The conduction band of C₈H₆Cl₂N₂ lies 3.8 eV above its valence band.

The forbidden gap of CaC₆ is 0 eV, as it is metallic.

SnC₂(SN)₂ is a wide-gap material. Its forbidden gap is 3.37 eV.

The forbidden gap of vanadium(IV) carbide is 0 eV, as it is metallic.